Silver indium telluride (AgInTe2) is a semiconductor whose bandgap is 0.96 eV.

Nb3Te4 has a bandgap of 0 eV. It is a metal.

Pr2TeO2 exhibits a bandgap of 2.6 eV.

How wide is the bandgap in digallium tritelluride (Ga2Te3)? It's about 1.1 eV.